GaInP2 is a semiconductor with a band gap of 1.9 eV. For Ga2.25As0.75Se2.25, $E_g$ = 1.7 eV. Sr2GaO3CuSe has a band gap of approximately 1.86 eV. (Al0.17Ga0.83)2O3 is a wide-gap material. Its band gap is 4.98 eV. The conduction band of CuAl0.5Ga0.5Se2 lies 2.21 eV above its valence band. The band gap of Zn3Ga2Te6 is approximately 1.53 eV.